The forbidden gap in PbSbO2I amounts to around 2.48 eV. Eg(iridium(III) iodide) = 1.49 eV. The forbidden gap in BiOBr0.625I0.375 amounts to about 1.84 eV. What is the forbidden gap of calcium diiodide (CaI2)? It is 6.0 eV. AgI (wurtzite) is a semiconductor. Its forbidden gap is about 3.0 eV. The valence and conduction bands of scandium iodate are separated by 4.52 eV. The accepted value for the forbidden gap of Ag3SI (β) is 1.11 eV. The accepted value for the forbidden gap of bismuth(III) oxyiodide is 1.79 eV. The accepted value for the forbidden gap of Cs3Bi2Br4.44I4.56 is about 2.13 eV. Cs2Sn2IBr5 is a semiconductor whose forbidden gap is 1.71 eV.